Table 5. Band gap of some solids
Material	Eg (eV)
SrNi₂As₂	0
Ni₃Sn₄	0
La₆Ni₆P₁₇	0
NiCl₂	4.7